YSi2 has no gap: it is a metal. Cd4SiS6 has a wider gap (2.75 eV) than CrSiTe3 (0.4 eV). MgSiN2 is characterized by a gap of approximately 5.6 eV. For CaSi2, the gap is zero. The accepted value for the gap of Si3(BiO3)4 is about 4.35 eV. Si4Al2O2N6 is an insulator whose gap is 6.2 eV. It takes approximately 1.87 eV to lift an electron across the gap of Ag2PbSiS4. Take the gap of Ba3SiSe5 to be 2.58 eV. What is the gap of Fe3Sc2Si5? It has none, as it is a metal.